[measured] Ca2FeReO6 (P21/c, polycrystal, 4 K): saturation moment per atom = 0.312 μB
[measured] EuCuBi (P63/mmc, hexagonal ZrBeSi-type, in the basal plane, 2 K): saturation moment per atom = 2.383 μB
[measured] Fe2.75V0.25Ge (P63/mmc, hexagonal DO19, 5 K): saturation moment per atom = 1.333 μB
[measured] MnFe2Si (Fm-3m): saturation moment per atom = 0.65 μB
[measured] HoFe6Al6 (I4/mmm, 4.2 K): saturation moment per atom = 0 μB
[measured] MnNb4S8 (P63/mmc, 2H-NbS2 intercalate with 2a x 2a Mn superstructure, 2 K): saturation moment per atom = 0.3231 μB
[measured] MnPtGa (P63/mmc, powder, Ni2In type, 4 K): saturation moment per atom = 0.8767 μB
[measured] Tm0.25Tb0.75Al2 (Fd-3m, 2 K): saturation moment per atom = 2.89 μB
[measured] CuCr2S4 (Fd-3m, polycrystal, 4.2 K): saturation moment per atom = 0.6571 μB
[measured] Mg0.4Ni0.6Fe2O4 (Fd-3m, 5 K): saturation moment per atom = 0.2328 μB
[measured] Mn3ZnC (P4/mmm, powder, tetragonal distorted antiperovskite, 5 K): saturation moment per atom = 0.524 μB
[measured] HoNi4B (P6/mmm, polycrystal): saturation moment per atom = 1.3 μB
[measured] Co3Sn1.8In0.2S2 (R-3m, 5 K): saturation moment per atom = 0.096 μB
[measured] Zn0.06Fe2.94O4 (Fd-3m, nanostructure, 5 K): saturation moment per atom = 0.6293 μB
[measured] Gd2Mo2O7 (Fd-3m, powder, cubic pyrochlore, 2.5 K): saturation moment per atom = 1.436 μB
[measured] LiVCuO4 (Imma, along c, 1.3 K): saturation moment per atom = 0.1643 μB